Some typical values of the band gap are 0 eV for tungsten carbide, 0 eV for OsW2, 4.07 eV for NaLa(WO4)2, 3.5 eV for CsTaWO6, 3.5 eV for BaSrZnWO6 and 1.97 eV for Cu2WO4.